URhIn5 is metallic, so its bandgap is 0 eV. For SnIn4S8, E_g = 2.0 eV. CuGa0.75In0.25Se2 is a semiconductor whose bandgap is approximately 1.46 eV. The bandgap of Cu3Cd2In3S8 is approximately 1.43 eV. AgInTe2 is a semiconductor with a bandgap of 0.96 eV. CuIn5Se8 is a semiconductor whose bandgap is 1.32 eV.